Cs2SnBr4.25Cl1.75 possesses a band gap of approximately 3.33 eV.

Another example is CaCl2, with a band gap of 10.5 eV.